Cd(LuS2)2 has a wider band gap (2.5 eV) than Pu3S4 (0.5 eV).

LaOBiS2 (Eg = 1.0 eV) is a semiconductor.

NiS2 (Eg = 0.27 eV) is a narrow-gap material.

Take the band gap of LiGaSiS4 to be 4.11 eV.

CsCu5S3 exhibits a band gap of 1.41 eV.

The band gap of KSnAsS5 is approximately 2.11 eV.

HfS2 is known to have a band gap of approximately 1.96 eV.

With a band gap of around 2.05 eV, Mg2SnS4 is a semiconductor.

ZnPS3 is a wide-gap material with a band gap of about 3.4 eV.